Li2CdSnS4
Bandgap: 3.26 eV

cadmium diphosphide (CdP2)
Bandgap: 2.02 eV

CdAg2(PS3)2
Bandgap: 2.49 eV

ZnCd4Te5
Bandgap: 1.64 eV

Rb2Cd(SeO3)2
Bandgap: 4.75 eV

Cd(LuS2)2
Bandgap: 2.5 eV

Cu2CdGeS2.4Se1.6
Bandgap: 1.75 eV

CdHgC4(SN)4
Bandgap: 3.27 eV

CdAg
Bandgap: 0 eV

CdTm2S4
Bandgap: 2.4 eV